La0.92Bi1.08S3 is a semiconductor. Its band gap is 0.98 eV.

With a band gap of 1.33 eV, GeS0.39Se0.61 is a semiconductor.